Values from experiment

## Ti (P63/mmc, 973 K): Approximate solid solubility limit of Sc in hcp (alpha) Ti at 700 °C, in weight percent Sc
Measured results
value: 2 wt% Sc